Experimental results

DyMnO3 (P63cm, of the Mn moments, for Mn) was studied experimentally, and its Néel temperature equals 68 K. As measured, Ba2NdMoO6 (C2/m, give or take 1) is found to have a Néel temperature of 15 K. GdGePt (Pnma) was studied experimentally, and its Néel temperature equals 12.5 K. Sr2DyRuO6 (P21/c, of the Ru moments, the upper of two transitions, by heat capacity, on a polycrystal, for Ru) was studied experimentally, and its Néel temperature equals 39.5 K. As measured, Ca2FeClO3 (P4/nmm, roughly, by Mössbauer spectroscopy, on a powder) is found to have a Néel temperature of 360 K. MnI2 (P-3m1, by neutron diffraction) was studied experimentally, and its Néel temperature equals 3.95 K. As measured, MnF2 (P42/mnm) is found to have a Néel temperature of 67 K. As measured, Sc(MnSn)6 (P6/mmm, by magnetisation, on a single crystal) is found to have a Néel temperature of 390 K.